The bandgap is 2.61 eV for TmV2BiO8, 1.8 eV for BiMnVO5, 0.8 eV for BiCuSeO, 3.5 eV for LiTa3(Bi2O7)2, 1.34 eV for Sb0.4Bi0.6SeI, 4.43 eV for BiB2O4F, 1.82 eV for Bi4O7, 2.88 eV for PbBi2Nb2O9, 0 eV for Bi2Pd and 0.2 eV for Ge(BiTe2)2.